For InN, $E_g$ = 0.7 eV.

For Zn0.9Ge0.9Ga0.2N2, the bandgap is around 3.05 eV.

The bandgap of CuNi(CN)₄ is around 2.7 eV.

Na₂FeH₄C₅(N₂O)₃ exhibits a bandgap of approximately 2.45 eV.

SnC₂(SN)₂ possesses a bandgap of around 3.37 eV.

For Li₂CuMo₂O₈, the bandgap is approximately 1.54 eV.